Sr₃Sc₂Cu₂Se₂O₅ is characterized by a band gap of 2.9 eV.

The band gap in Ba₃Sc₂Ag₂Se₂O₅ amounts to approximately 2.58 eV.

ScPdSb is a narrow-gap material with a band gap of 0.23 eV.

Gd1.05Sc0.95Se3 (Eg = 1.2 eV) is a semiconductor.